Table 6. Gap of some solids
Material	Eg (eV)
Tb2Al3Si2	0
PbTb2Te4	0.49